Ag0.5Ga0.5Ge0.5Se2's gap is about 1.86 eV.

The gap of GeSbBiTe4 is around 0.2 eV.

Mo3Ge is a metal (E_g = 0 eV).

It takes about 0.8 eV to lift an electron across the gap of Ca3GeO.

The gap of CsSn0.28Ge0.72Br3 is around 2.3 eV.

Ca3Ge13Rh4 has no gap: it is a metal.